The valence and conduction bands of Y3Fe5O12 are separated by approximately 2.8 eV.

FeNb4Se8 is a metal, with no bandgap.

LaFe4As12 is metallic, so its bandgap is 0 eV.

The bandgap of Al8Fe4Np is 0 eV, as it is metallic.